| Compound | $E_g$ (eV) |
|---|---|
| AgMnO2 | 1.43 |
| K4Nb6O17 | 3.3 |
| Hg2Ta2O7 | 1.8 |
| CuRhO2 | 1.9 |
| PbTa2V2O11 | 2.24 |
| BiOBr0.625I0.375 | 1.84 |